Take the band gap of YRuO3 to be about 0.07 eV.

YIr2Si2 is a metal, with no band gap.

E_g(KY(WO4)2) = 4.3 eV.

Pb3Y has a band gap of 0 eV. It is a metal.